Experimental results

When EuZn2As2 (P-3m1, at 4.2 K, by Mössbauer spectroscopy, for Eu) is measured, the hyperfine field is 28.2 T.

Researchers measured Cu2Eu (Imma, give or take 0.8, at liquid-helium temperature, by Mössbauer spectroscopy, for Eu) and found that its hyperfine field is 18.9 T.

Researchers measured CaFeO3 (P21/c, the larger of two sites' fields, at 4.2 K, by Mössbauer spectroscopy, for Fe) and found that its hyperfine field is 41.6 T.

Researchers measured SrFeO3 (Pm-3m, at 5 K, by Mössbauer spectroscopy, on a powder, for Fe) and found that its hyperfine field is 32.7 T.

When EuFe2As2 (I4/mmm, an average over iron's spin-density wave, at 4.2 K, by Mössbauer spectroscopy, on a powder, for Fe) is measured, the hyperfine field is 8.1 T.

Researchers measured CaCo2P2 (I4/mmm, at 4.2 K, by zero-field nuclear magnetic resonance, on a single crystal, for Co) and found that its hyperfine field is 2 T.

When CuV2O6 (P-1, at 1.5 K, by zero-field nuclear magnetic resonance, on a powder, for Cu) is measured, the hyperfine field is 4.56 T.

Researchers measured LiFePO4 (Pnma, at 4.2 K, by Mössbauer spectroscopy, on a powder, for Fe) and found that its hyperfine field is 12.4 T.

When Fe2O3 (R-3c, at 20 K, by Mössbauer spectroscopy, for Fe) is measured, the hyperfine field is 54 T.

When C2Fe5 (C2/c, the largest of three iron sites, extrapolated to 0 K, by Mössbauer spectroscopy, on a powder, for Fe) is measured, the hyperfine field is 26.1 T.

When YFeO3 (Pnma, at 77 K, by Mössbauer spectroscopy, on a powder, for Fe) is measured, the hyperfine field is 55.2 T.